- LaS (Fm-3m, powder): Zero-pressure bulk modulus B0 = -V dP/dV of rock-salt LaS, from the measured decrease of its cell volume under pressure (with B' = 6.5); uncertainty 3 GPa: value (measured) 89 GPa